Take the band gap of CsPbBr2.1Cl0.9 to be 2.47 eV.

CsSnCl2.7Br0.3 (Eg = 2.71 eV) is a semiconductor.

Cs2In2Cl6 exhibits a band gap of about 3.0 eV.

The valence and conduction bands of CsSnIBr2 are separated by 1.65 eV.

Cs2SnCl4.25Br1.75 is known to have a band gap of around 3.77 eV.

Cs3Bi's band gap is 0.5 eV.

For Cs2NaFeCl6, Eg = 2.07 eV.

For CsCl, Eg = 8.3 eV.

CsEuAsS3 has a band gap of 2.0 eV.

The accepted value for the band gap of CsHgSbSe3 is around 1.65 eV.